CdSnO₃
Band gap: 3.0 eV

Ge0.914Sn0.086
Band gap: 0.59 eV

Li₂CdSnSe₄
Band gap: 2.2 eV

SnMo₆S₈
Band gap: 0 eV